Table 4. Band gap of some solids
Material	$E_g$ (eV)
lithium aluminum diselenide (LiAlSe2)	3.6
vanadium aluminum carbide (V2AlC)	0
Al2Lu	0
AlNb2	0
Al2La	0
Cu3Al2	0